Li3AlN2 possesses a band gap of approximately 4.4 eV. The band gap of YbAl3 is 0 eV, as it is metallic.